The forbidden gap is 2.42 eV for Li2CoSnS4, 1.94 eV for BaHf0.54Zr0.46S3, 0 eV for K(NiS)2 and 0 eV for PrMo6S8.